Zn0.88Mn0.12Te is a semiconductor with a band gap of 2.32 eV.

MnHg is a metallic conductor, and has no band gap.

Mn3AlN is a metal, with no band gap.

For zinc manganese oxide, Eg = 1.7 eV.

For MnAl6, the band gap is zero.

Eu2MnGe2S6O's band gap is 2.34 eV.

The band gap of Na2MnGe2Se6 is about 1.93 eV.

Take the band gap of Yb(MnSb)2 to be 0.4 eV.

The band gap in Tl2Mn2O7 amounts to around 1.6 eV.

Mn3P is a metal (Eg = 0 eV).